## MgNi3C (Pm-3m): Slope of the superconducting transition temperature with hydrostatic pressure, dTc/dP, between 0 and about 17 kbar (positive: Tc rises under compression), for a sample with ambient Tc of 7.9 K
Experimental results
value: 1.52 1e-2 K/kbar